Experiments find that SrB4O7 (Pmn21) has a unit cell of a = 10.724 Å, b = 4.447 Å, c = 4.239 Å, 8.42 Å³ per atom. Experiment gives TaCr2 (Fd-3m) a unit cell of a = 6.985 Å. Experiment gives Zn0.1Fe0.9Cu2GeSe4 (I-42m) a unit cell of a = 5.596 Å, c = 11.092 Å. Experiment gives C8H4F4IN2 (P-1, 150 K) a unit cell of 13.05 Å³ per atom. Experiment gives LaGa2 (P6/mmm) a unit cell of a = 4.32 Å, c = 4.416 Å, 23.79 Å³ per atom. Experiments find that LiMn3Zn2O8 (Fd-3m) has a unit cell of a = 8.268 Å. Experiments find that CaAl2SiH4O8 (I41/a) has a unit cell of a = 4.952 Å, c = 23.275 Å, 8.92 Å³ per atom. Experiments find that NaUF6 (Fm-3m) has a unit cell of a = 8.608 Å. Experiment gives Dy2Al3Si2 (C2/m) a unit cell of 18.85 Å³ per atom. Experiments find that C5H4N3 (P21, 172 K) has a unit cell of 10.59 Å³ per atom. Experiment gives Sc3Mn3Al7Si5 (P63/mmc, 299 K) a unit cell of a = 8.352 Å, c = 9.085 Å, 15.24 Å³ per atom. Experiment gives Er2Si3Rh (P63/mmc) a unit cell of a = 8.113 Å, c = 7.756 Å. Experiments find that SrO (Fm-3m, powder) has a unit cell of a = 5.16 Å. Experiments find that La3CoGaS7 (P63, powder) has a unit cell of a = 10.138 Å. Experiments find that VCrNbMoWB5 (Cmcm) has a unit cell of a = 3.15 Å, b = 8.301 Å, c = 3.045 Å. Experiment gives Ge2Sb2Te5 (P-3m1) a unit cell of a = 4.225 Å, c = 17.239 Å. Experiments find that GdPdAl (P-62m, 295 K) has a unit cell of a = 7.2 Å, c = 4.027 Å. Experiment gives Ca3Al7Ag2 (R-3m) a unit cell of a = 5.614 Å, c = 26.788 Å, 20.31 Å³ per atom. Experiments find that CsPbF3 (R3c, powder) has a unit cell of a = 6.85 Å, c = 16.12 Å. Experiments find that Fe1.22Bi3.78S7 (C2/m, monoclinic C2/m, FeBi4S7 type, 300 K) has a unit cell of a = 12.754 Å, b = 3.961 Å, c = 11.802 Å. Experiment gives BaBiBS4 (C2/m, 293 K) a unit cell of 24.76 Å³ per atom. Experiment gives Ca2Sb2O7 (Fd-3m) a unit cell of a = 10.26 Å, 12.27 Å³ per atom. Experiments find that SrAs3 (C2/m, powder, 295 K) has a unit cell of a = 9.6 Å, b = 7.65 Å, c = 5.86 Å. Experiment gives TbTe3 (Cmcm) a unit cell of b = 25.64 Å. Experiments find that NdNi4B (Imma, powder, 300 K) has a unit cell of a = 5.052 Å, b = 6.974 Å, c = 26.251 Å. Experiments find that Al0.5In0.5N (P63mc, film) has a unit cell of a = 3.35 Å. Experiments find that Hf2SnC (P63/mmc, powder, 211 MAX phase, hexagonal, 300 K) has a unit cell of a = 3.321 Å, c = 14.37 Å. Experiment gives Co0.8Cu0.2 (Fm-3m, fcc (alpha Co) solid solution) a unit cell of a = 3.568 Å. Experiment gives KRh2P2 (I4/mmm) a unit cell of a = 3.884 Å. Experiments find that MnGeO3 (Pbca) has a unit cell of a = 5.437 Å, b = 19.245 Å, c = 9.228 Å, 12.07 Å³ per atom. Experiment gives C8H9BrN2O3 (P-1, 298 K) a unit cell of a = 7.768 Å, b = 8.497 Å, c = 9.342 Å. Experiment gives Co2B2O5 (P-1) a unit cell of 9.73 Å³ per atom.